NaH3(SeO3)2
Energy gap: 4.95 eV

La3LuSe6
Energy gap: 1.26 eV